What is the band gap of Ni4Mo? It has none, as it is a metal.

LaNi9Si4 has no band gap: it is a metal.

For Ni3CuN, the band gap is zero.

EuNi2P4 has no band gap: it is a metal.

NbNi2Ga has no band gap: it is a metal.

What is the band gap of NiMn? It has none, as it is a metal.

ZrNi2Al has no band gap: it is a metal.

For ZrNi2Ga, the band gap is zero.

CeNi2 is a metal ($E_g$ = 0 eV).

Li2NiSn3S8 is a semiconductor whose band gap is approximately 1.35 eV.